Laboratory data

## Na (Im-3m)
Measured results
volume change on melting: 2.7 %